Values from experiment

| composition | unit cell, lab-measured |
|---|---|
| Y4Ga12Fe (Im-3m, 298 K) | a = 8.565 Å, 18.48 Å³ per atom |
| Mo0.85Rh0.15 (Im-3m) | a = 3.132 Å |
| NaAuSe2 (P21/c) | 23.74 Å³ per atom |
| TlFeS2 (C2/m, powder) | a = 11.637 Å, b = 5.307 Å, c = 6.819 Å |
| RbNb4Cl11 (Pmma) | a = 16.211 Å, b = 6.902 Å, c = 6.579 Å, 23.01 Å³ per atom |
| Na3Pr14Ru6O36 (R-3c, 294 K) | a = 9.738 Å, c = 55.572 Å, 12.89 Å³ per atom |
| CaMgC2O6 (R-3) | a = 4.812 Å, c = 16.02 Å, 10.71 Å³ per atom |
| C9H6F2 (P-1, 183 K) | 10.41 Å³ per atom |
| KSrB5O9 (P21/c, 296 K) | 11.84 Å³ per atom |
| Nb3Pb (Pm-3n) | a = 5.333 Å, 18.96 Å³ per atom |
| CsGaS2 (C2/c, powder) | a = 7.432 Å, b = 12.22 Å, c = 5.911 Å |
| LaTlPd (P-62m) | a = 7.873 Å, c = 4.027 Å, 24.02 Å³ per atom |